Table 2. Band gap of some solids
Material	E_g (eV)
PrFe4P12	0
dipraseodymium trioxide	3.8
Pr2TeO2	2.6
PrPt3Si	0
PrTi2Al20	0
Pr4Se3O4	1.87
BaPrCuS3	2.1
PrSF	2.6
praseodymium vanadate (PrVO4)	3.06
Pr2TeO6	3.7